Laboratory data

compound & method & unit cell \\
\hline
YNiAl (P-62m, powder, hexagonal ZrNiAl type, 300 K) & experiment & a = 7.05 Å, c = 3.85 Å \\
CaH2 (Pnma, 150 K) & experiment & a = 5.97 Å, b = 3.6 Å, c = 6.83 Å, 12.2 Å³ per atom \\